Experimental results

VPt3 (Pm-3m): Approximate valence-electron count per atom at which progressive replacement of Pt by Rh in VPt3 makes the cubic L12 order the stable structure, after passing from the tetragonal DO22 ground state through long-period structures. Rh lowers the count from 8.75 in pure VPt3, so 8.6 corresponds to roughly one Pt atom in five replaced; the same threshold is reported for Ti on the V site and for Rh in VPd3 | measured | value 8.6 valence electrons per atom